What is the bandgap of TiGa3? It has none, as it is a metal.

The valence and conduction bands of In1.6Ga0.4HgSe4 are separated by 1.69 eV.